| Material | Bandgap (eV) |
|---|---|
| Cd4HgTe5 | 1.05 |
| Sr2CeIrO6 | 0.3 |